Ba2As1.25Bi0.75Se5 is a semiconductor. Its band gap is 1.37 eV.

BaSrTa2(NO2)2 is known to have a band gap of 1.95 eV.

Going from BaGeOS2 to BaZrO3, the band gap rises from 4.43 eV to 5.3 eV.